Band gap
- WO3: 2.7 eV
- Zn2Te3O8: 3.75 eV
- Li0.062Ni0.938O: 3.89 eV
- CaSnO3: 4.4 eV
- SmFeO3: 2.06 eV
- YVO3: 1.7 eV